Fe₃Si₅Y₂ is metallic, so its band gap is 0 eV.

FeSi₂ is a semiconductor with a band gap of 0.85 eV.

UFe₂Si₂ is a metallic conductor, and has no band gap.

Ta₇Fe₃B₈ is a metallic conductor, and has no band gap.